{"formula": "NiO (Fm-3m): Néel temperature, below which the Ni spins take type-II antiferromagnetic order (ferromagnetic (111) planes alternating in sign); continuous transition from the paramagnet", "source": "experimental", "value [K]": 530}